Table 4. Band gap of some solids
Material	$E_g$ (eV)
Ag2MoO4	3.38
AgF	2.8